Values from experiment

SrH2 (Pnma, 298 K) by measurement -> formation enthalpy -180.3 kJ/mol
ZrFe2 (Fd-3m, 298.15 K) by measurement -> formation enthalpy -75 kJ/mol
NaBrO3 (P213, at 298 K, from a table of selected values) by measurement -> formation enthalpy -334 kJ/mol
Mo2S3 (P21/m, 298 K) by measurement -> formation enthalpy -407 kJ/mol
Ce3Al11 (Immm, powder, 300 K) by measurement -> formation enthalpy -574 kJ/mol
FeHO2 (Cmcm, powder, 298.15 K) by measurement -> formation enthalpy -549.6 kJ/mol
Cr7C3 (Pnma, 298 K) by measurement -> formation enthalpy -149.2 kJ/mol
ScZn (Pm-3m, 298 K) by measurement -> formation enthalpy -83 kJ/mol
Pd0.85In0.15 (Fm-3m, 320 K) by measurement -> formation enthalpy -32.56 kJ/mol
Ti5Si3 (P63/mcm) by measurement -> formation enthalpy -592 kJ/mol
CoO (Fm-3m, 298 K) by measurement -> formation enthalpy -237.7 kJ/mol
KI (Fm-3m, 298 K) by measurement -> formation enthalpy -327.7 kJ/mol
AlAs (F-43m, 298 K) by measurement -> formation enthalpy -120 kJ/mol
As2Se3 (P21/c, powder, 298.15 K) by measurement -> formation enthalpy -86.11 kJ/mol
Al21Pt8 (I41/a) by measurement -> formation enthalpy -2088 kJ/mol
Na2SeO4 (Fddd, powder) by measurement -> formation enthalpy -1066 kJ/mol
RbF (Fm-3m, 298 K) by measurement -> formation enthalpy -549.2 kJ/mol
MgO (Fm-3m, powder) by measurement -> formation enthalpy -600 kJ/mol
SmRh2 (Fd-3m) by measurement -> formation enthalpy -196.5 kJ/mol
Cu3AsSe4 (I-42m, powder, 298 K) by measurement -> formation enthalpy -146.3 kJ/mol
TiAl3 (I4/mmm, 298 K) by measurement -> formation enthalpy -147.7 kJ/mol
AlF3 (R-3c, 298 K) by measurement -> formation enthalpy -1510 kJ/mol
BaF2 (Fm-3m, 298 K) by measurement -> formation enthalpy -1209 kJ/mol
GaAs (F-43m, 298 K) by measurement -> formation enthalpy -87.7 kJ/mol
Cd6Pr (Im-3, 298 K) by measurement -> formation enthalpy -173 kJ/mol
Yb3Si5 (P-62m, 298 K) by measurement -> formation enthalpy -330 kJ/mol
Gd3Pd4 (R-3, powder) by measurement -> formation enthalpy -619.5 kJ/mol
PbTiO3 (P4mm, 298 K) by measurement -> formation enthalpy -1194 kJ/mol
SrMoO4 (I41/a, 298 K) by measurement -> formation enthalpy -1549 kJ/mol
AgF2 (Pbca, at 298 K, from a thermochemical table) by measurement -> formation enthalpy -360.1 kJ/mol
LiH2BrO (Cmcm, powder, 298.15 K) by measurement -> formation enthalpy -662.4 kJ/mol
BaTiO3 (P4mm, 298 K) by measurement -> formation enthalpy -1660 kJ/mol